Take the gap of Li2Co(WO4)2 to be 2.96 eV.

Take the gap of LaWN3 to be 1.2 eV.

The conduction band of CsTaWO6 lies 3.5 eV above its valence band.

CuWO4 is a semiconductor with a gap of about 2.3 eV.

Consider Ba2La2Zn(WO6)2, which has a gap of around 3.75 eV.

For La3WO6Cl3, the gap is around 3.84 eV.